Ag2MnSnS4
Band-gap energy: 2.0 eV

Cu2BaSnSe4
Band-gap energy: 1.72 eV

cadmium metastannate (CdSnO3)
Band-gap energy: 3.0 eV

Tl2Sn2S5
Band-gap energy: 1.17 eV

LaRhSn
Band-gap energy: 0 eV

Sn3Th
Band-gap energy: 0 eV

Ba8Sn4S15
Band-gap energy: 2.31 eV

dicalcium stannate
Band-gap energy: 5.05 eV

Pb0.93Sn0.07Te
Band-gap energy: 0.16 eV

Nb2SnO6
Band-gap energy: 2.3 eV